Values from experiment

Researchers measured In4Se3 (Pnnm) and found that its elastic constant C13 is 30.4 GPa. Researchers measured Tb (P63/mmc, 295 K) and found that its elastic constant C13 is 22.99 GPa. When CaWO4 (I41/a, at 300 K) is measured, the elastic constant C13 is 56.2 GPa. Researchers measured PbMoO4 (I41/a) and found that its elastic constant C13 is 53 GPa. Researchers measured Bi(BO2)3 (C2, 293 K) and found that its elastic constant C13 is 60 GPa. Researchers measured Ca0.96Na0.02Mg0.93Fe0.03Cr0.02Si2O6 (C2/c, 298 K) and found that its elastic constant C13 is 70.2 GPa. Researchers measured Se (P3121) and found that its elastic constant C13 is 20.2 GPa. When TiO2 (P42/mnm, 300 K) is measured, the elastic constant C13 is 147 GPa.